| Material | Bandgap (eV) |
|---|---|
| V₂Zn₃O₈ | 2.96 |
| Ca₂CuO₂Cl₂ | 2.04 |
| CuFeO₂ | 1.5 |
| LiLaMgWO₆ | 3.7 |
| Bi₂O₂(BO₂(OH)) | 2.85 |
| Li₂CuMo₂O₈ | 1.54 |